Beryllium aluminium oxide has a 9.0 eV bandgap.

What is the bandgap of NbBe2? It has none, as it is a metal.

Cd0.9Be0.1Te possesses a bandgap of around 1.72 eV.

The bandgap of Cd0.97Be0.03Te is about 1.61 eV.